The band gap in K₃Ta₃Si₂O₁₃ amounts to 4.1 eV.

How wide is the band gap in RbTaN₂? It's 2.5 eV.